Table 1. Band-gap energy of some solids
Material	$E_g$ (eV)
BaPb0.75Bi0.25O3	0
Li2O2	3.0